Laboratory data

- CuWO4 (P-1): Pressure slope of the mean equatorial (short) Cu-O bond length in triclinic CuWO4, below the transition near 10 GPa; negative means the bonds shorten under compression: value (experimental) -0.002 A/GPa
- Mg2SiO4 (Pnma): Mean shortening of the Mg-O bonds at the M1 site (inversion centre) of forsterite per GPa of hydrostatic pressure, over 0 to about 8 GPa at room temperature; positive means the bonds shorten: value (experimental) 0.005 A/GPa